For tungsten(IV) sulfide (WS2), E_g = 1.35 eV. Sodium tetratungstate (Na2W4O13) is a wide-gap material with a band gap of 3.1 eV. For CsLi0.2W1.8O6, E_g = 3.5 eV. Sr2WO5 has a band gap of 4.0 eV.